The forbidden gap is 3.5 eV for CsTaWO6, 3.4 eV for AgIO3, 3.8 eV for Ba3(VO4)2 and 3.05 eV for CeClO.